$E_g$(cysteine (C3H7NO2S)) = 4.68 eV. The bandgap of titanium(II) hydride (TiH2) is 0 eV, as it is metallic. InOOH is characterized by a bandgap of approximately 3.7 eV. The valence and conduction bands of NH4H2PO4 are separated by around 6.8 eV. The bandgap is 6.42 eV in CH6BF4N3, against 3.9 eV in C14H10. The bandgap is 7.0 eV in monopotassium phosphate (KH2PO4), against 2.53 eV in C5H6IN3O2. Na2HC3N3O3 is characterized by a bandgap of 5.06 eV. For H2, the bandgap is 15.0 eV.